The valence and conduction bands of Cu2GeS1.8Se1.2 are separated by 1.43 eV.

Going from Cu1.92Zn0.98Ge0.18Si0.85Se4 to Pb₂TiOF(SeO₃)₂Cl, the band gap rises from 1.95 eV to 3.34 eV.

For Cu₂BaSnSeS₃, the band gap is about 1.8 eV.